Some typical values of the energy gap are 2.37 eV for PbGa₂GeS₆, 0.58 eV for Ga0.877In0.123As0.112Sb0.888, 1.65 eV for GaP0.2As0.8, 3.05 eV for Zn0.9Ge0.9Ga0.2N2, 2.63 eV for AgGaSiSe₄ and 0.47 eV for In0.91Ga0.09As.